The accepted value for the gap of Bi2TeO5 is 3.21 eV.

The conduction band of CaTa2O6 lies approximately 4.0 eV above its valence band.